composition	static permittivity (lab-measured)
YMnO3 (P63cm, ceramic, hexagonal ferroelectric, 10 K)	12